NaHfCuS3 has a bandgap of 1.5 eV.

$E_g$(CuTeI) = 1.4 eV.

What is the bandgap of Cu3N? It is 1.75 eV.

The conduction band of SrCuO2 lies approximately 1.42 eV above its valence band.